Ca5As2(NH)2 has a 2.01 eV band gap. GaAs0.6P0.4 is characterized by a band gap of about 1.91 eV. The band gap in Ga2.25As0.75Se2.25 amounts to approximately 1.7 eV. What is the band gap of RbFe2As2? It has none, as it is a metal. GaAs has a band gap of 1.42 eV. What is the band gap of BaPd2As2? It has none, as it is a metal.